Experimental results

By experiment, one obtains for LiYF4 (I41/a, by differential scanning calorimetry) a heat of fusion of 64 kJ/mol.